Al5Mo (P6322): Approximate solubility limit of vanadium in Al5Mo, as the V share of the phase's weight, averaged over measured Al-Mo-V isothermal sections (the lowest at 630 degC) by measurement -> value 3 wt.% V